The gap is 0 eV for Ta2N, 4.5 eV for Zn3Ta2O8, 0 eV for GeTa3 and 0 eV for Ta3Be2.